Table 1. Band gap of some solids
Material	Eg (eV)
CsPbBr1.2Cl1.8	2.65
CuPb₁₃Sb₇S₂₄	1.44
PbBi₂Nb₂O₉	2.88
Pb₃Ca	0
PbSnF₄	3.5
K₂Pb₃C₃O₉F₂	4.32
CsPbBrCl₂	2.88
PbGeS₃	2.57
CsPbPSe₄	2.08
PbBi₂Te₄	0.2